Sr2ZnTeO6 is characterized by a band gap of 4.14 eV. With a band gap of 1.78 eV, Bi4BrI3O4 is a semiconductor. The accepted value for the band gap of Mn(SbO2)2 is 2.65 eV. CeScO3 is a semiconductor with a band gap of 2.91 eV. The band gap of NbO2 (0.88 eV) is narrower than that of CuRhO2 (1.9 eV). The valence and conduction bands of CsTe2O6 are separated by 1.36 eV. Lu3NbO7 has a 3.8 eV band gap. SrAl2O4 possesses a band gap of about 6.5 eV. The band gap in AgIO4 amounts to approximately 1.69 eV.